The band gap in CsIn0.33W1.67O6 amounts to about 3.5 eV. What is the band gap of CuGa0.95In0.05S2? It is 2.41 eV. With a band gap of 0.64 eV, Ga0.938In0.062As0.059Sb0.941 is a semiconductor. CdIn2Se4 (α) exhibits a band gap of approximately 1.51 eV. It takes around 0.47 eV to lift an electron across the band gap of In0.91Ga0.09As. Take the band gap of silver indium oxide to be about 1.92 eV. The band gap is 1.32 eV in CuIn5Se8, against 0.1 eV in Ba4In8Sb16. In3Sn has a band gap of 0 eV. It is a metal. AgIn2 is a metal, with no band gap.